RbAuCl4 possesses a forbidden gap of 2.37 eV. Take the forbidden gap of RbPbCO3F to be approximately 4.1 eV. For Rb2SnCl6, E_g = 4.42 eV. What is the forbidden gap of RbCuZrSe3? It is around 0.95 eV. Rb7NbAs4 (E_g = 1.8 eV) is a semiconductor. Rb4Pb(PSe4)2 has a forbidden gap of 2.22 eV. The forbidden gap in Rb2Te amounts to about 3.3 eV. Take the forbidden gap of RbIO3 to be 4.0 eV. E_g(Rb2TeCl6) = 2.38 eV. What is the forbidden gap of Rb2Au2I6? It is 1.11 eV.